{"formula": "ZnTe (F-43m): Slope of the direct band gap E0 of zinc-blende ZnTe against the fractional shrinkage of the lattice constant (-da/a0) under hydrostatic pressure at room temperature. Positive means the gap widens as the lattice shrinks, linearly within error, by 0.162 eV for each 1% decrease in lattice constant from 2.266 eV", "source": "experimental", "value [eV per unit (-da/a0)]": 16.2}